W3Si is metallic, so its band gap is 0 eV.

Tungsten monophosphide (WP) has a band gap of 0 eV. It is a metal.

Eg(La3WO6Cl3) = 3.84 eV.

Nickel(II) tungstate (Eg = 2.97 eV) is a semiconductor.